Table 6. Band gap of some solids
Material	Eg (eV)
CoPS	0.4
Li6PS5Cl	3.88
Mg3Pb3TeP2O14	4.96
WP2	0
LaFe4P12	0
ScV0.1P0.9O4	4.24